WSe2 (P63/mmc): Hydrostatic pressure coefficient of the B exciton, the higher direct transition at K from the split-off valence band (not the indirect fundamental gap), of bulk 2H-WSe2 at room temperature, below 20 kbar; positive means the transition energy rises under compression by measurement -> value 5 meV/kbar
AlSb (F-43m): Approximate hydrostatic pressure coefficient of the Te donor's binding energy below the conduction band in AlSb, taken from its 1s to 2p± line at liquid-helium temperature; negative means the level becomes shallower on compression by measurement -> value -0.13 meV/kbar